RbCuZrS3 is a semiconductor whose energy gap is approximately 1.44 eV. The valence and conduction bands of Cu0.735Ga0.71Ge0.285S2 are separated by 2.11 eV. CuAlGeSe4 possesses an energy gap of 2.25 eV. How wide is the energy gap in CsHfCuSe3? It's approximately 1.2 eV. CuTaO3 has an energy gap of approximately 2.23 eV. Another example is Cu(OH)Cl, with an energy gap of 2.4 eV.